Measured properties

formula	nanoindentation hardness (measured) [GPa]
Ga2O3 (R-3c, (0001) face)	17
Ni0.8Cr0.2 (Fm-3m, (100) face)	1.6
AuSn (P63/mmc, polycrystal)	1.1
MgO (Fm-3m, (001) face)	9
Ti0.82Ta0.10Al1.08 (P4/mmm)	4.2
Ti0.48Al0.52N (Fm-3m)	32
Ti0.55Ta0.44V0.01C (Fm-3m, load 0.006 N)	31
InP (F-43m)	6.4